TmVO₄ is a wide-gap material. Its bandgap is 3.7 eV.

Ga₂O₃ (β) has a 4.85 eV bandgap.

Li₂W₂O₇ is a wide-gap material whose bandgap is 4.03 eV.

CaBi₂Nb₂O₉ (Eg = 3.46 eV) is a wide-gap material.

Take the bandgap of Tb₂O₃ to be approximately 3.8 eV.

The conduction band of CdSiO₃ lies approximately 5.1 eV above its valence band.

The bandgap in CuNb₂O₆ amounts to around 1.9 eV.

MgSn(OH)₆ is known to have a bandgap of approximately 4.09 eV.

It takes 6.0 eV to lift an electron across the bandgap of LaScO₃.

Sr₂FeNbO₆ is characterized by a bandgap of 2.06 eV.